For CaCd2P2, the band gap is 1.58 eV. Ca2Sb2O7 is a wide-gap material whose band gap is about 4.02 eV.